| Compound | Bandgap (eV) |
|---|---|
| Ca5(PO4)2(SiO4) | 5.16 |
| stannic iodate (Sn(IO3)4) | 3.96 |